Reported measurements

Experiments find that CrB2 (P6/mmm) has a bulk modulus of 228 GPa.